{"formula": "Co (Fm-3m): Approximate W content at which the saturation magnetisation and ferromagnetic Curie temperature of fcc (alpha) Co, both falling as W is added, reach zero (the abstract does not say whether this is reached or extrapolated)", "source": "measured", "value [at% W]": 25}